The forbidden gap of CuFe₂Ge₂ is 0 eV, as it is metallic.

Another example is TaCuS₃, with a forbidden gap of 1.24 eV.

What is the forbidden gap of LiIn₂CuSe₄? It is about 1.5 eV.

Copper(II) tungstate (CuWO₄) is a semiconductor. Its forbidden gap is around 2.3 eV.

Take the forbidden gap of Sr₂GaO₃CuS to be approximately 2.43 eV.

It takes 1.7 eV to lift an electron across the forbidden gap of RbHfCuS₃.

The forbidden gap is 1.93 eV in EuErCuS₃, against 1.37 eV in Cu₇GeSe₅I.

Cu₃Pd is a metal, with no forbidden gap.

CuIn₅Se₈ has a forbidden gap of around 1.32 eV.